Consider CdGa2Se4, which has a bandgap of around 2.43 eV.

The bandgap of Al0.2Ga0.8Sb is around 0.94 eV.

Co2FeGa is a metal, with no bandgap.

Ga2Sn2S5 is known to have a bandgap of 2.14 eV.

AgGaSe2 has a bandgap of 1.8 eV.

GaAs0.25Sb0.75 is a semiconductor with a bandgap of 0.68 eV.

GaV4Se8 exhibits a bandgap of around 0.17 eV.

Going from In3GaAs4 to ZnGa2GeN4, the bandgap rises from 0.57 eV to 3.02 eV.

Li0.5Zn0.5Ge1.5Ga0.5N3 is a wide-gap material whose bandgap is approximately 3.27 eV.